[experimental] Na0.5Ca0.5Cu3Ru4O12 (Im-3, calorimetric): Debye temperature = 543 K
[experimental] Ho (P63/mmc): Debye temperature = 190 K
[experimental] Pb (Fm-3m): Debye temperature = 105 K
[experimental] Al2O3 (R-3c, elastic): Debye temperature = 1026 K
[experimental] Ga (Cmce, calorimetric): Debye temperature = 324.7 K
[experimental] LaNi5 (P6/mmm, calorimetric): Debye temperature = 341 K
[experimental] Mo4Ga20Se (I4/m, powder, tetragonal Mo4Ga21 type, calorimetric): Debye temperature = 281 K
[experimental] Ni0.05ZrTe3 (P21/m, doped, monoclinic ZrTe3, calorimetric): Debye temperature = 192.4 K
[experimental] C (Fd-3m): Debye temperature = 2250 K
[experimental] SrTiO3 (I4/mcm, calorimetric): Debye temperature = 513 K
[experimental] Ca0.6Sr0.4Pd3P (Pnma, orthorhombic antiperovskite, calorimetric): Debye temperature = 184 K
[experimental] RuB2 (Pmmn, ceramic, orthorhombic, calorimetric): Debye temperature = 701 K
[experimental] TiCo (Pm-3m, elastic): Debye temperature = 400 K
[experimental] Au (Fm-3m, elastic): Debye temperature = 155 K
[experimental] Ca2PdGe3 (P6/mmm, calorimetric): Debye temperature = 298 K
[experimental] LaAlNi4 (P6/mmm, elastic, 3 K): Debye temperature = 375 K
[experimental] ThRh0.5Ir0.5Ge (Pnma, TiNiSi-type orthorhombic, calorimetric): Debye temperature = 185 K
[experimental] YInCu4 (F-43m, calorimetric): Debye temperature = 330 K
[experimental] SnSe (Pnma, polycrystal, calorimetric): Debye temperature = 189 K
[experimental] Ag (Fm-3m): Debye temperature = 227.3 K
[experimental] BaPd2As2 (P4/mmm, calorimetric): Debye temperature = 259 K
[experimental] Ti4Co2O (Fd-3m, eta-carbide (filled Ti2Ni type), calorimetric): Debye temperature = 386 K
[experimental] MgSiO3 (Pnma, elastic, 300 K): Debye temperature = 1080 K
[experimental] Hg (R-3m): Debye temperature = 72 K
[experimental] SrPtSi3 (I4mm, polycrystal, calorimetric): Debye temperature = 343 K
[experimental] UPS (P4/nmm, calorimetric): Debye temperature = 267 K
[experimental] Na(SnAs)2 (R-3m, calorimetric): Debye temperature = 218 K
[experimental] ZrNiSn (F-43m, elastic): Debye temperature = 398 K
[experimental] PbGa6Te10 (P3221, polycrystal, 98% dense, elastic): Debye temperature = 164 K
[experimental] N2 (Pa-3, calorimetric, 4.2 K): Debye temperature = 80.6 K
[experimental] Zn8Cu5 (I-43m, calorimetric): Debye temperature = 433 K
[experimental] Mo3Re2Si3 (I4/mcm, tetragonal D8m (W5Si3 type), calorimetric): Debye temperature = 386 K